Cs₂Sb₂Sn₃S₁₀ has a band gap of 2.34 eV. With a band gap of 1.6 eV, Cu₃DyS₃ is a semiconductor. KCuLa₂S₆ is a semiconductor with a band gap of 2.4 eV. Cr₂S₃ (Eg = 0.9 eV) is a semiconductor.